Values from experiment

CuPd (Fm-3m) was studied experimentally, and its unit cell equals a = 3.76 Å.
H11PbC6N2Cl3 (P212121, 293 K) was studied experimentally, and its unit cell equals a = 8.127 Å, b = 9.192 Å, c = 14.838 Å, 12.05 Å³ per atom.
HfIr3B4 (P63/m) was studied experimentally, and its unit cell equals a = 7.548 Å, c = 3.487 Å.
Nd2InGe2 (P4/mbm) was studied experimentally, and its unit cell equals a = 7.496 Å, c = 4.325 Å.
NaZrTiBiO6 (Pnma, 295 K) was studied experimentally, and its unit cell equals a = 5.646 Å, b = 7.979 Å, c = 5.601 Å.
La2.391Ca0.609Te4 (I-43d, cubic Th3P4 type) was studied experimentally, and its unit cell equals a = 9.628 Å.
MnH8C4NCl3 (Cmc21, 273 K) was studied experimentally, and its unit cell equals a = 7.361 Å, b = 17.49 Å, c = 6.466 Å, 12.24 Å³ per atom.
As measured, Be0.08Zn0.92O (P63mc, film) is found to have a unit cell of c = 5.123 Å.
As measured, SnH5C2PO3 (Cc, 293 K) is found to have a unit cell of 11.57 Å³ per atom.
KHS (R-3m, powder) was studied experimentally, and its unit cell equals a = 4.956 Å, c = 9.925 Å.
SrVO2.93 (Pm-3m) was studied experimentally, and its unit cell equals a = 3.841 Å.
TmTl (Pm-3m) was studied experimentally, and its unit cell equals a = 3.828 Å, 28.05 Å³ per atom.